Experimental results

CeZrF7 (P21) by measurement -> unit cell 16.5 Å³ per atom